Ca2CdP2 is a semiconductor whose energy gap is about 1.98 eV. The accepted value for the energy gap of cadmium diiodide (CdI2) is 3.5 eV. Cd4HgTe5 has a 1.05 eV energy gap. Cd0.9716Zn0.0284Te (E_g = 1.53 eV) is a semiconductor. For EuCdGeS4, E_g = 2.5 eV. The conduction band of CdLa2O2Se2 lies 3.3 eV above its valence band.